Ca3GeO (Eg = 0.8 eV) is a semiconductor. Ca3Ir4Ge4 is a metallic conductor, and has no band gap. The band gap of Cu2CdGeS0.8Se3.2 is about 1.45 eV. Li2ZnGeSe4 is characterized by a band gap of about 2.5 eV.